The band gap is 2.35 eV for copper tantalum selenide (Cu3TaSe4), 0 eV for Ta4Pd3Te16, 2.4 eV for calcium tantalum oxynitride (CaTaO2N), 3.68 eV for samarium tantalate, 2.36 eV for BaTa2V2O11, 0 eV for OsTa, 0 eV for TaBe12, 3.35 eV for cadmium pyrotantalate (Cd2Ta2O7), 4.1 eV for barium metatantalate (BaTa2O6) and 0 eV for Ta3PbS6.